Values from experiment

formula, source, value [Ohm cm]
"Zn(CoO2)2 (Fd-3m, film): Resistivity of a p-type ZnCo2O4 film with 30% of its Co replaced by Ni, Zn(Co0.7Ni0.3)2O4; Ni lowers it from 312.5 Ohm cm in the undoped film", experimental, 15.8